With a band gap of around 2.47 eV, CsPbBr2.1Cl0.9 is a semiconductor. Eg(Rb2SnBr5.5I0.5) = 2.29 eV. The valence and conduction bands of CsPbBr1.8Cl1.2 are separated by approximately 2.53 eV. The band gap in CuBi(PSe3)2 amounts to 1.2 eV. How wide is the band gap in silver bismuth diselenide? It's about 0.6 eV. Bismuth tellurium iodide (BiTeI) (Eg = 0.38 eV) is a narrow-gap material. Bi2Ga4O9 (Eg = 2.75 eV) is a semiconductor. It takes 3.49 eV to lift an electron across the band gap of BiGaTeO6. Bismuth selenide iodide is a semiconductor. Its band gap is about 1.32 eV. Nb3Bi is a metallic conductor, and has no band gap.